compound	electrode voltage (measured) [V]
LiSn (P2/m, roughly, between LiSn and Li₂Sn₅, at room temperature, from the open-circuit voltage, on a lithiated bulk tin electrode, for Li)	0.66